CsPbBr0.9Cl2.1 has a 2.72 eV band gap.

The conduction band of Pb14As6S23 lies about 1.38 eV above its valence band.

For AgPbBiTe3, $E_g$ = 0.28 eV.

The accepted value for the band gap of Ca2Pb is about 0.46 eV.

CsPbCO3F is known to have a band gap of around 4.15 eV.

Another example is Pb0.6Ge0.4Se, with a band gap of about 0.4 eV.

PbCl2 is a wide-gap material with a band gap of 4.88 eV.

What is the band gap of PbTe? It is approximately 0.31 eV.

The band gap of RbPb2Br4I is around 2.94 eV.

With a band gap of 0.3 eV, PbSe0.5Te0.5 is a narrow-gap material.